Laboratory data

| composition | net moment [μB per formula unit], experimental |
|---|---|
| NdMnSi2 (Cmcm, extrapolated to infinite field, at 4.2 K, by magnetic measurements, on a polycrystal) | 4.1 |
| La(CoAs)2 (I4/mmm, with 1.98 Co atoms per formula unit, at 10 K, from the magnetisation in a field, on a polycrystal) | 0.88 |
| U2Fe3Ge (P63/mmc, roughly, at 10 K, by magnetisation measurements, on a single crystal) | 0.9 |
| TbMn6Sn6 (P6/mmm, roughly, along c, at 2 K, by SQUID magnetometry, on a single crystal) | 4 |
| UIr (P21/c) | 0.5 |
| GdFe2 (Fd-3m, at 5 K, by SQUID magnetometry, on a polycrystal) | 3.9 |
| Sr2FeMoO6 (I4/mmm, roughly, at 10 K, by SQUID magnetometry, on a film) | 4 |
| CrSbSe3 (Pnma, at 1.8 K, by magnetometry, on a polycrystal) | 3 |